Laboratory data

Measurements on LiAlO2 (P41212, for ⁷Li, by nuclear magnetic resonance, on a single crystal, for Li) yield a quadrupole coupling of 0.12 MHz.
By experiment, one obtains for CaH2 (Pnma, give or take 0.1, for ⁴³Ca, by solid-state nuclear magnetic resonance, on a powder, for Ca) a quadrupole coupling of 1.2 MHz.
By experiment, one obtains for BaMoO4 (I41/a, for ⁹⁵Mo, for Mo) a quadrupole coupling of 1.7 MHz.
By experiment, one obtains for VB2 (P6/mmm, give or take 0.17, for ⁵¹V, by nuclear magnetic resonance, for V) a quadrupole coupling of 2.2 MHz.
Measurements on SrCO3 (Pnma, for ⁸⁷Sr, by nuclear magnetic resonance, on a powder, for Sr) yield a quadrupole coupling of 8.4 MHz.